Measured properties

formula	unit cell (experimental)
Sc2W3O12 (Pbcn, 200 K)	a = 13.324 Å, b = 9.587 Å, c = 9.678 Å, 18.18 Å³ per atom
Sr0.9Mg0.1FeO2.725 (Pm-3m)	a = 3.849 Å